| Material | Eg (eV) |
|---|---|
| FeAgO2 | 1.82 |
| AgLu | 0 |
| AgSbO3 (ilmenite) | 2.4 |
| Cd2GaAgS4 | 2.28 |
| KAg3Se2 | 1.0 |
| magnesium silver antimonide | 0.16 |